Laboratory data

- LiNbO3 (R3c, for ⁹³Nb, for Nb): quadrupole coupling (measured) 22 MHz